The band gap is 2.08 eV for MnAs3H4S6N, 4.9 eV for LiH3(SeO3)2, 2.09 eV for C16H24Br2Cl2CuN2, 3.39 eV for MoH2Te2O8, 2.3 eV for C22H18NPCuI, 2.27 eV for Ta0.5Hf0.5N0.5O1.5, 3.4 eV for NdHfO2N, 0 eV for HfNb, 0 eV for hafnium digermanide and 0 eV for hafnium metal (Hf).